indium metal (In)
Band gap: 0 eV

LuIn3
Band gap: 0 eV